Experimental results

composition & method & heat capacity [J/(mol K)] \\
\hline
SiS2 (Ibam, 298.15 K) & experiment & 61.62 \\
Yb2O3 (Ia-3, 298.15 K) & experiment & 115.4 \\
V2CuO6 (P-1, powder, 320 K) & experiment & 175.1 \\
Cu0.5Au0.5 (P4/mmm, 298.15 K) & experiment & 24.77 \\